Ba2DySbO6 has a 4.52 eV gap. How wide is the gap in Ba5Ta4O15? It's approximately 3.9 eV. Ba3In2Ag2Se2O5 is a semiconductor whose gap is approximately 1.44 eV. The accepted value for the gap of BaCuSF is about 3.2 eV. BaAl2S4 is a wide-gap material. Its gap is 4.1 eV. BaGa2Sb2 (E_g = 0.35 eV) is a narrow-gap material.